Table 3. Band gap of some solids
Material	Eg (eV)
Nb5Si3	0
PtNb	0
LiNb0.55Ta0.45O3	3.97
NbB2	0